compound & method & unit cell \\
\hline
Ba0.03Pb0.97TiO3 (P4mm) & experiment & a = 3.902 Å, c = 4.129 Å \\
C24H12N2S2 (P21/c, 293 K) & experiment & a = 14.868 Å, b = 7.53 Å, c = 16.993 Å \\
H9C3N2O2 (P21/c, 298 K) & experiment & 8.65 Å³ per atom \\
MgFe6Ge6 (P6/mmm) & experiment & a = 5.067 Å, c = 8.045 Å, 13.76 Å³ per atom \\
TlCO2 (P21/c, 296 K) & experiment & 15.88 Å³ per atom \\
Sr2CoTeO6 (P21/c, powder, 295 K) & experiment & b = 5.61 Å \\
LaSb (Fm-3m) & experiment & a = 6.49 Å, 34.17 Å³ per atom \\
ScInPdAu (Fm-3m) & experiment & a = 6.599 Å \\
Dy26Ru8In9 (P4/mbm, polycrystal) & experiment & a = 11.801 Å \\
Y0.86Sc3.18Al11.95 (Pm-3m) & experiment & a = 4.138 Å \\
Mg0.80Al0.20B2 (P6/mmm) & experiment & a = 3.07 Å, c = 3.465 Å \\
C6H11N2O5 (P-1, 200 K) & experiment & 8.86 Å³ per atom \\
Li4Cu0.5Ni0.5TeO6 (C2/m, 295 K) & experiment & a = 5.217 Å, b = 8.826 Å, c = 5.193 Å \\
ZnFeH4O2F5 (Imm2) & experiment & a = 7.451 Å, b = 10.747 Å, c = 6.524 Å, 10.05 Å³ per atom \\
TbGa (Cmcm) & experiment & a = 4.33 Å, b = 10.9 Å, c = 4.09 Å, 24.13 Å³ per atom \\
MgNi2P (Pnma, powder) & experiment & a = 6.477 Å, b = 6.364 Å, c = 5.001 Å \\
Ho4GaSbS9 (Aea2, 293 K) & experiment & a = 13.427 Å, b = 13.756 Å, c = 13.954 Å, 21.48 Å³ per atom \\
CaCuP2O7 (P21/c) & experiment & 11.77 Å³ per atom \\
RbFe2S3 (Cmcm) & experiment & a = 9.22 Å, b = 11.243 Å, c = 5.445 Å, 23.52 Å³ per atom \\
MoTe2 (P21/m, 1T' monoclinic, 300 K) & experiment & a = 6.32 Å, b = 3.469 Å, c = 13.86 Å \\
C8H21NO4S (P-1, 295 K) & experiment & a = 8.128 Å, b = 8.4 Å, c = 9.856 Å \\
Ba0.3Sr0.7MoO4 (I41/a) & experiment & a = 5.45 Å \\
PbSe (Fm-3m) & experiment & a = 6.124 Å, 28.71 Å³ per atom \\
PrCo4B (P6/mmm) & experiment & a = 5.118 Å, c = 6.888 Å, 13.02 Å³ per atom \\